Consider ScV0.5P0.5O4, which has a band gap of approximately 3.46 eV. The valence and conduction bands of CdSc2S4 are separated by 2.3 eV. ScAlAu2 has no band gap: it is a metal. The band gap of ScP is about 1.1 eV. ScPdSi is a metallic conductor, and has no band gap. Ir2Sc has no band gap: it is a metal.